Bandgap
- Li₃N: 2.2 eV
- Li₂PbSiS₄: 2.51 eV
- LiInTe₂: 1.5 eV
- LiMgP0.83V0.17O4: 3.9 eV